Table 2. Energy gap of some solids
Material	E_g (eV)
Cs₂MnP₂Se₆	2.19
CsBa₂GeS₄Cl	3.33
CsH₃(SeO₃)₂	4.77
Cs₂SnS₁₄	2.44